It takes 2.37 eV to lift an electron across the band gap of Ag1.5Cu1.5PS4.

$E_g$(BaCu3InS4) = 2.02 eV.